Cu2MnSnS4 possesses a band gap of approximately 1.59 eV. For NiMn, the band gap is zero. For Mn3B4, the band gap is zero. Mn3SnC is a metallic conductor, and has no band gap.